Experimental results

composition	value (measured) [La fraction x]
SrFeO3 (Pm-3m, powder, 295 K): Approximate La fraction x on the Sr site above which cubic (Pm-3m) Sr1-xLaxFeO3 becomes rhombohedral (R-3c, tilted octahedra) at room temperature. Samples are cubic for x up to 0.25 and rhombohedral from x = 0.33	0.3